manganese(II) metavanadate (MnV2O6)
Band gap: 1.31 eV

Lu0.5Nd0.5VO4
Band gap: 3.65 eV

hexavanadium tridecaoxide
Band gap: 0.12 eV

LiMgP0.83V0.17O4
Band gap: 3.9 eV